Experimental results

By experiment, one obtains for DyH4I3O11 (P-1, 293 K) a unit cell of 13.26 Å³ per atom.
By experiment, one obtains for CeIn2Pd (Cmcm, 293 K) a unit cell of a = 4.621 Å, b = 10.694 Å, c = 7.455 Å.
By experiment, one obtains for FeC2O6N10H12 (P-1, 273 K) a unit cell of 9.81 Å³ per atom.
Measurements on K3NbS4O16 (Pnma) yield a unit cell of a = 8.078 Å, b = 12.63 Å, c = 14.71 Å, 15.63 Å³ per atom.
By experiment, one obtains for ErNiB4 (I4/mmm) a unit cell of a = 7.505 Å, c = 8.496 Å, 9.97 Å³ per atom.
By experiment, one obtains for C7H5 (P21) a unit cell of 10.09 Å³ per atom.
Measurements on EuCu1.75P2 (I4/mmm) yield a unit cell of c = 9.591 Å.
Measurements on AgBiSCl2 (Cmcm, orthorhombic Cmcm) yield a unit cell of a = 3.971 Å, b = 13.712 Å, c = 8.824 Å.
Measurements on ErH9C4N2O8 (Pca21, 290 K) yield a unit cell of a = 18.264 Å, b = 6.566 Å, c = 7.562 Å, 9.45 Å³ per atom.
By experiment, one obtains for C4HCl2NO3 (P21/c, 293 K) a unit cell of a = 10.229 Å, b = 5.255 Å, c = 12.277 Å.
By experiment, one obtains for RbAu (Pm-3m) a unit cell of a = 4.107 Å.
By experiment, one obtains for LiCa3OsO6 (R-3c, 290 K) a unit cell of a = 9.274 Å, c = 10.78 Å, 12.17 Å³ per atom.
Measurements on C4H6O5N3Cl (Pca21, 100 K) yield a unit cell of a = 17.194 Å, b = 4.94 Å, c = 8.901 Å, 9.95 Å³ per atom.
Measurements on CoPS3 (C2/m, monoclinic layered, 160 K) yield a unit cell of a = 5.895 Å, b = 10.19 Å.
Measurements on NaAsH14C2O6 (C2/c, 303 K) yield a unit cell of 9.79 Å³ per atom.
By experiment, one obtains for BaB2O4 (R3c, 153 K) a unit cell of a = 12.543 Å, c = 12.666 Å, 13.70 Å³ per atom.
Measurements on GaFe3 (Pm-3m) yield a unit cell of a = 3.679 Å, 12.45 Å³ per atom.
Measurements on Ca4Sb2O (I4/mmm) yield a unit cell of a = 4.677 Å.
By experiment, one obtains for C5H8N4O4 (Cc, 100 K) a unit cell of a = 16.047 Å, b = 5.028 Å, c = 10.388 Å.
Measurements on C6H6O5N2 (P21/c, 150 K) yield a unit cell of 10.14 Å³ per atom.
By experiment, one obtains for EuTl3 (Pm-3m) a unit cell of a = 4.718 Å, 26.26 Å³ per atom.
Measurements on CaMoO4 (I41/a, 298 K) yield a unit cell of a = 5.224 Å, c = 11.428 Å, 12.99 Å³ per atom.
By experiment, one obtains for CsPrMo2O8 (Pccm) a unit cell of a = 5.14 Å, b = 9.56 Å, c = 8.26 Å, 16.91 Å³ per atom.
Measurements on C16H8BrI4O4S8 (P-1, 293 K) yield a unit cell of 16.94 Å³ per atom.
Measurements on DyCuZnAs2 (P-3m1) yield a unit cell of a = 4.105 Å, c = 6.691 Å.
By experiment, one obtains for ThNi2 (P6/mmm) a unit cell of a = 3.967 Å, c = 3.845 Å, 17.47 Å³ per atom.
Measurements on C7H7N2O3 (P-1, 150 K) yield a unit cell of 9.58 Å³ per atom.
Measurements on Sr2Si3Ni (P6/mmm) yield a unit cell of a = 4.069 Å, c = 4.663 Å.
Measurements on HgH14C4N2Cl4 (P21/c, 293 K) yield a unit cell of 10.93 Å³ per atom.
Measurements on Ca21Mn4Sb18 (C2/m, 120 K) yield a unit cell of 28.58 Å³ per atom.
Measurements on Zn4B6SeO12 (I-43m, 240 K) yield a unit cell of a = 7.683 Å, 9.86 Å³ per atom.
Measurements on As2O3 (P21/c) yield a unit cell of 15.74 Å³ per atom.